compound & method & unit cell \\
\hline
Sm3.92Co0.93Mg1.08 (F-43m) & experiment & a = 13.81 Å \\